Table 2. Band gap of some solids
Material	E_g (eV)
La3NbO7	3.9
NaAu(IO3)4	2.6
Sr3Ti2O7	3.2
lithium gallium oxide	5.6